What is the band gap of sodium tetrathiovanadate (Na3VS4)? It is 2.1 eV.

Going from vanadium(III) oxide (V2O3) to vanadium dioxide, the band gap rises from 0.6 eV to 0.65 eV.

For GeV4S8 (F-43m), the band gap is about 0.3 eV.

What is the band gap of trivanadium silicide (V3Si)? It has none, as it is a metal.

For zinc metavanadate, the band gap is about 2.09 eV.

The band gap in K2V3O8 amounts to about 0.5 eV.

V2PO5 is a narrow-gap material with a band gap of 0.48 eV.

Strontium orthovanadate is a wide-gap material with a band gap of 3.75 eV.

V3As is a metallic conductor, and has no band gap.